The band gap is 6.19 eV for BaAl2B2O7, 2.02 eV for Ba2As2S5, 2.63 eV for BaCrO4, 3.7 eV for BaTeO3 (P21/m), 0.92 eV for Ba2TbBiO6, 1.6 eV for Ba3Ta2Se9, 2.13 eV for Ba5In4Te4S7, 2.16 eV for Ba4Ga4SnSe12, 1.98 eV for BaHgSnSe4 and 2.3 eV for BaCu2S2.